| Compound | E_g (eV) |
|---|---|
| Nb3P | 0 |
| NbO2 | 0.88 |
| Sr5Nb4O15 | 4.04 |
| Zr0.25Nb0.75 | 0 |
| Nb3Se5Cl7 | 1.49 |
| Nb3Ir | 0 |
| NdTe2 | 0.48 |
| NdCoAsO | 0 |
| Nd4InSbS9 | 2.12 |
| Lu0.5Nd0.5VO4 | 3.65 |